The band gap in Ba3Sc1.5In0.5O5Cu2S2 amounts to 2.8 eV. ScPdSb possesses a band gap of 0.23 eV.